The conduction band of Ge3Bi2Te6 lies 0.24 eV above its valence band.

With an energy gap of about 2.52 eV, Cs3Bi1.6Sb0.4Br9 is a semiconductor.

LaBiSSeO exhibits an energy gap of 0.5 eV.

Another example is AgPbBiSe3, with an energy gap of approximately 0.48 eV.

Thallium bismuth sulfide (TlBiS2) possesses an energy gap of 0.4 eV.

The energy gap in GdFe2BiO6 amounts to approximately 1.8 eV.

PbBi2O6 ($E_g$ = 1.92 eV) is a semiconductor.

Bismuth selenide iodide possesses an energy gap of 1.32 eV.

For caesium bismuthide (Cs3Bi), the energy gap is about 0.5 eV.

BiCuTeO's energy gap is 0.4 eV.